Table 3. Band gap of some solids
Material	$E_g$ (eV)
Cu₃SbSe₃	0.95
Mo₄Ru₂Se₈	1.3
Hg0.316Cd0.684Se	1.03
LiCu₃TiSe₄	1.86